The band gap is 0 eV for RhSc and 0 eV for ScPdSi.